Table 4. Band gap of some solids
Material	Eg (eV)
Cd0.2995Hg0.7005Te	0.23
Ge3Bi2Te6	0.24
Cd0.277Hg0.723Te	0.2
CuTeCl	1.4
CdTe	1.48
Zn3Pb3TeP2O14	4.9
MnCd4Te5	1.72
TaTe2	0
Bi1.1Sb0.9Te2S	0.36
NdCuTeO	2.26